| formula | value [K], measured |
|---|---|
| Fe2SiO4 (Fd-3m, powder): Temperature below which incommensurate, amplitude-modulated antiferromagnetic order appears when all Si in spinel Fe2SiO4 is replaced by Ge (Fe2GeO4, x = 1); lower than the 12 K of Fe2SiO4 in the same study | 8.9 |
| SrTiO3 (Pm-3m, powder): Curie-Weiss temperature with 3% of Ti replaced by Mn (negative means antiferromagnetic Mn-Mn coupling); the sample stays paramagnetic, with no order or spin freezing down to 1.6 K | -15 |